What is the forbidden gap of Zr₅Ge₃? It has none, as it is a metal. Zr₃Al₂ has a forbidden gap of 0 eV. It is a metal. Pb₃Zr₅ is metallic, so its forbidden gap is 0 eV. The forbidden gap of Zr₃Tl is 0 eV, as it is metallic. BaZr0.999Bi0.001O3 is known to have a forbidden gap of about 4.9 eV. ZrSe₃'s forbidden gap is 1.1 eV. How wide is the forbidden gap in ZrGeTe₄? It's around 0.5 eV. The forbidden gap in Ag₂ZrF₂(SeO₃)₂ amounts to 3.12 eV. ZrRuSi has no forbidden gap: it is a metal. GaZr₂ is metallic, so its forbidden gap is 0 eV.